The conduction band of BaGa2GeS6 lies 3.26 eV above its valence band. URhGa is metallic, so its bandgap is 0 eV. The bandgap of LuGa3 is 0 eV, as it is metallic. CdGa2O4 has a 3.5 eV bandgap. The conduction band of FeGa2.634Al0.366 lies about 0.4 eV above its valence band. The accepted value for the bandgap of GaF3 is 9.8 eV.